Values from experiment

Cd0.08Zn0.92Se (F-43m, 295 K) | experimental | thermal conductivity 6.516 W/(m K)
Pb0.7Sn0.3Te0.9Se0.1 (Fm-3m, subtracted, 295 K) | experimental | thermal conductivity 0.58 W/(m K)
TiGeRu2 (Fm-3m, polycrystal, subtracted, 300 K) | experimental | thermal conductivity 11.2 W/(m K)
Pb0.3Sn0.7Te0.5Se0.5 (Fm-3m, subtracted, 295 K) | experimental | thermal conductivity 0.52 W/(m K)
AlAs (F-43m, 300 K) | experimental | thermal conductivity 98 W/(m K)
Cu2ZnGeTe4 (I-42m, subtracted, 295 K) | experimental | thermal conductivity 3.8 W/(m K)
CrSiTe3 (R-3, in the basal plane, 300 K) | experimental | thermal conductivity 3 W/(m K)
Pb0.3Sn0.7Te (Fm-3m, subtracted, 295 K) | experimental | thermal conductivity 0.97 W/(m K)
Er3Ga5O12 (Ia-3d, 300 K) | experimental | thermal conductivity 7 W/(m K)
ScNiSb (F-43m, 295 K) | experimental | thermal conductivity 8.1 W/(m K)
CuFeS2 (I-42d, 300 K) | experimental | thermal conductivity 5.7 W/(m K)
CuAlTe2 (I-42d, subtracted, 300 K) | experimental | thermal conductivity 5.6 W/(m K)